Reported measurements

Researchers measured USi2Pd2 (I4/mmm, down to 12 K, by neutron diffraction, on a single crystal) and found that its direction of the moments is along c. Researchers measured MnTiO3 (R-3, at 10 K, by neutron diffraction, on a powder) and found that its direction of the moments is along c. When FeHO2 (Pnma, at 65 K, by neutron diffraction, on a powder) is measured, the direction of the moments is along the 3.0 Å axis. When UNi2Si2 (I4/mmm, of the U moments, below 123 K, by neutron diffraction, on a single crystal, for U) is measured, the direction of the moments is along c. Researchers measured Cu2HoSi2 (I4/mmm, of the Ho moments, at 4.2 K, by neutron diffraction, on a powder, for Ho) and found that its direction of the moments is in the basal plane. When ErMnO3 (P63cm, of the Mn moments, for Mn) is measured, the direction of the moments is in the basal plane. When DyGa2 (P6/mmm, by magnetisation and magnetoresistance measurements, on a single crystal) is measured, the direction of the moments is in the basal plane. Researchers measured PrRu2Si2 (I4/mmm, of the Pr moments, by magnetic measurements, on a single crystal, for Pr) and found that its direction of the moments is along c. Researchers measured Bi2Fe4O9 (Pbam, by neutron diffraction) and found that its direction of the moments is perpendicular to the 6.0 Å axis. When HoCo2Si2 (I4/mmm, of the Ho moments, at 4.2 K, by neutron diffraction, on a polycrystal, for Ho) is measured, the direction of the moments is along c. Researchers measured UGePt (Imm2, turning in a cycloid) and found that its direction of the moments is in the plane of the 4.33 Å and 7.52 Å axes. When CeS (Fm-3m, at 4.2 K, by neutron diffraction) is measured, the direction of the moments is along [111]. When Zn2VO(PO4)2 (I4cm) is measured, the direction of the moments is along c. When TiFeO3 (R-3, with a small tilt of about 2°) is measured, the direction of the moments is along c. Researchers measured PrCo2Si2 (I4/mmm, of the Pr moments, for Pr) and found that its direction of the moments is along c. When GdCuAs2 (P4/nmm, of the Gd moments, by resonant x-ray scattering, on a single crystal, for Gd) is measured, the direction of the moments is along b.